Researchers measured AgSbF6 (Ia-3) and found that its unit cell is a = 9.799 Å.
Researchers measured V2SnC (P63/mmc) and found that its unit cell is a = 2.979 Å, c = 13.444 Å.
Researchers measured Yb3GeO (Pnma) and found that its unit cell is a = 6.708 Å, b = 9.513 Å, c = 6.72 Å, 21.44 Å³ per atom.
When CaTiO3 (Pnma) is measured, the unit cell is a = 5.444 Å, b = 7.644 Å, c = 5.367 Å, 11.17 Å³ per atom.
Researchers measured Co2TiSn (Fm-3m, L2_1 full Heusler) and found that its unit cell is a = 6.07 Å.
Researchers measured Ba3Bi6PbSe13 (P21/m) and found that its unit cell is 29.56 Å³ per atom.
When Cs4Au6S5 (P31m) is measured, the unit cell is c = 5.29 Å.
Researchers measured KOs2O6 (Fd-3m) and found that its unit cell is a = 10.107 Å.